compound, source, Vickers hardness [GPa]
"NbTiZr (Im-3m, load 294 N, 295 K)", lab-measured, 2.9
"B1.1Rh (P63/mmc, load 9.81 N)", lab-measured, 7
Al2O3 (R-3c), lab-measured, 20
"Lu3.28Sc0.77Al11.95 (Pm-3m, load 1.96 N)", lab-measured, 2.2
"Cu3Se2 (P-421m, load 0.98 N)", lab-measured, 0.98
"EuGdCuS3 (Pnma, polycrystal, load 0.196 N)", lab-measured, 2
Ru (P63/mmc), lab-measured, 2.3
Mn2.15Ir5B2 (P4/mbm), lab-measured, 6.4
"WB (I41/amd, (001) face)", lab-measured, 27
"CuSbS2 (Pnma, load 0.98 N)", lab-measured, 2.3
"CuFeS2 (I-42d, load 0.98 N)", lab-measured, 1.8
"V3B4 (Immm, load 0.49 N)", lab-measured, 23
"NiS2 (Pa-3, load 0.98 N)", lab-measured, 7.3
"Pd2.9Au0.1Pb (Pm-3m, load 0.147 N)", lab-measured, 2.7
"TiO2 (P42/mnm, load 0.98 N)", lab-measured, 11
"Ir3Si2 (P63/mmc, polycrystal, load 0.1 N)", lab-measured, 17
"Nb2AlC (P63/mmc, polycrystal)", lab-measured, 4.5
"Fe0.97Sb1.99As0.02O4 (P42/mbc, load 0.098 N)", lab-measured, 2.7
CuAsS (Pnma), lab-measured, 2.5
"Mg2.99Y0.01Sb2 (P-3m1, 95% dense, load 9.8 N)", lab-measured, 0.62
"Ti1.08Cr1.92 (Fd-3m, load 4.9 N)", lab-measured, 8.7
"Pd0.966Pt2.034 (Fm-3m, load 9.807 N)", lab-measured, 0.78
"Ir0.993Pt0.009Os0.006Sb0.993S0.993 (P213, load 0.098 N)", lab-measured, 15
FeSi2 (Cmce), lab-measured, 13
Rh (Fm-3m), lab-measured, 1.3
"CrB2 (P6/mmm, load 0.49 N)", lab-measured, 21
"Nb (Im-3m, polycrystal, load 98 N)", lab-measured, 0.6
"Bi(SbTe2)3 (R-3m, load 2.94 N)", lab-measured, 0.4
Nb3Al (Pm-3n), lab-measured, 7.1
"HfNbTiVZr (Im-3m, load 2.94 N)", lab-measured, 3.5
"Ti (P6/mmm, polycrystal, load 4.9 N)", lab-measured, 2.4
"Cu6.68Ni3.17Mn0.08Fe0.07 (Fm-3m, load 9.81 N)", lab-measured, 1.2